Table 9. Band-gap energy of some solids
Material	E_g (eV)
EuV2BiO8	2.64
EuS	1.65
RbF	10.3
CF0.5	2.2
KBe2BO3F2	8.43
LiBaF3	9.8
LaFS0.81Se0.19	2.53
Pb2Ti4O9F2	3.0
KPb2C2O6F	3.9
SbF3	4.3